As measured, Ni (Fm-3m, (110) face) is found to have a work function of 4.5 eV.

As measured, Na (Im-3m) is found to have a work function of 2.8 eV.

CoSi2 (Fm-3m, film, (111) face) was studied experimentally, and its work function equals 4.9 eV.

TiSi2 (Fddd) was studied experimentally, and its work function equals 4.5 eV.